CuPS3's bandgap is 2.2 eV.

How wide is the bandgap in Ba3In2Cu2S2O5? It's around 1.77 eV.

SrScCuS3 is a semiconductor with a bandgap of 2.24 eV.

HfS1.81Te0.19 is a semiconductor. Its bandgap is 0.88 eV.

It takes 2.57 eV to lift an electron across the bandgap of lead thiohypodiphosphate (Pb2P2S6).

CuGaS1.5Se0.5's bandgap is 2.29 eV.